| Material | Band gap (eV) |
|---|---|
| Tl2Ge2S5 | 2.6 |
| KGaGeSe4 | 2.32 |
| C5H6ClN3O2 | 2.87 |
| magnesium cobalt hydride (Mg2CoH5) | 2.0 |